What is the gap of Tl4GeS4? It is 2.1 eV. Ag2GeS3 is a semiconductor whose gap is about 1.98 eV. The gap of AlGe2 is 0 eV, as it is metallic. GeBi4Te7 has a gap of 0.21 eV.